With a forbidden gap of around 1.68 eV, Y2NiMnO6 is a semiconductor.

The conduction band of Ni3V2O8 lies 2.29 eV above its valence band.

Cu0.8Ni0.2 is a metal (E_g = 0 eV).

Ni3ZnN is metallic, so its forbidden gap is 0 eV.

For SrNi2Ge2, the forbidden gap is zero.

La7Ni3 is a metallic conductor, and has no forbidden gap.

The forbidden gap of LaNi2Cu3 is 0 eV, as it is metallic.

AlNiU is a metal (E_g = 0 eV).

CeNi2Sn2 has no forbidden gap: it is a metal.

YNi4B has no forbidden gap: it is a metal.